The accepted value for the forbidden gap of rubidium bromide is 7.4 eV.

RbSmGeSe4 is characterized by a forbidden gap of 2.2 eV.

Rb0.25WO3 has no forbidden gap: it is a metal.

RbPb2Br4I is known to have a forbidden gap of approximately 2.94 eV.

Rb7Sb3Cl16 is characterized by a forbidden gap of around 3.27 eV.

Rb3Cu8Se6 has a forbidden gap of 0 eV. It is a metal.